Lu0.5Dy0.5VO4
Band gap: 3.64 eV

zinc metavanadate (ZnV2O6)
Band gap: 2.09 eV